For ZnF₂, the band gap is 7.0 eV. The valence and conduction bands of Ca₂ZnN₂ are separated by 1.6 eV. Sr(ZnGe)₂ is a metallic conductor, and has no band gap. E_g(Zn0.5Mg0.5Ga2O4) = 4.75 eV.